The bandgap is 2.9 eV for Mg₂YVO₆, 0 eV for Ge₂Y, 0 eV for Y₂I₂C₂, 0 eV for YGe, 0 eV for YbNi₄P₂ and 0 eV for GePdYb.